It takes 0.95 eV to lift an electron across the band gap of ZnCu1.6Ag0.4SnSe4.

E_g(LaS0.108Se0.892F) = 2.23 eV.

Zr₂SeC is a metal, with no band gap.

What is the band gap of CuSeTe? It has none, as it is a metal.

TlErP₂Se₆'s band gap is 2.13 eV.

Gd₄Ti(SeO)₄ is a narrow-gap material with a band gap of 0.38 eV.